| Compound | Eg (eV) |
|---|---|
| CuZr2 | 0 |
| Zr3Ir | 0 |
| Rb2ZrCl4Br2 | 3.78 |
| BaHf0.45Zr0.55S3 | 1.88 |
| Zr4Pd2O | 0 |
| Zr0.75Nb0.25B2 | 0 |